Reported measurements

compound & method & unit cell \\
\hline
TmAuGe (P63mc) & experiment & a = 4.391 Å, c = 7.166 Å \\
ReH12C4O (C2/c, 150 K) & experiment & 9.17 Å³ per atom \\
CsSnBr3 (Pm-3m, powder) & experiment & a = 5.802 Å \\
Sn0.95V0.05O2 (P42/mnm, nanostructure) & experiment & a = 4.715 Å, c = 3.185 Å \\
UGeAu (P63/mmc) & experiment & a = 4.353 Å, c = 15.474 Å, 21.16 Å³ per atom \\
C20H12Cl12Cu2N4 (C2/c, 170 K) & experiment & a = 16.234 Å, b = 14.183 Å, c = 14.396 Å \\
SbCl2F3 (P21/c) & experiment & 22.25 Å³ per atom \\
NiO (Fm-3m, powder, rock salt (B1), cubic description) & experiment & a = 4.178 Å \\
Na2MgFeF7 (Imma, powder) & experiment & a = 7.25 Å, b = 10.26 Å, c = 7.49 Å \\
LaAg (Pm-3m, 295 K) & experiment & a = 3.815 Å \\
TlPb2Cl5 (P21/c) & experiment & 27.68 Å³ per atom \\
Fe2.85Al0.05O4 (Fd-3m) & experiment & a = 8.389 Å \\